The band gap is 1.55 eV for Cu2PbGeS4, 0.89 eV for Cu0.55Ag0.4InTe2, 0 eV for UCu2Ge2, 3.8 eV for Cs3Cu2I5, 2.43 eV for Sr2GaO3CuS, 4.17 eV for copper(I) azide, 3.61 eV for CuBS2, 1.02 eV for CuIn0.88Ga0.12Se2, 1.45 eV for RbCu2VS4 and 1.34 eV for LiCu3TiTe4.